## Al4C3 (R-3m): Amount of Mg that Al4C3 takes into solid solution, as a share of all atoms, in crystals formed when Al2MgC2 decomposes at 1290 °C beside graphite and Mg-rich liquid (a measured dissolved content, not an energy)
Measured results
value: 5 at.% Mg